| Material | $E_g$ (eV) |
|---|---|
| zinc metavanadate | 2.09 |
| praseodymium orthovanadate | 3.06 |
| V₃Sb | 0 |
| wolfram | 0 |
| Zn0.4Mg0.6WO4 | 4.76 |
| LiLaMgWO₆ | 3.7 |
| RuW | 0 |
| pentatungsten trisilicide (W₅Si₃) | 0 |
| nickel tungstate | 2.97 |
| tungsten carbide | 0 |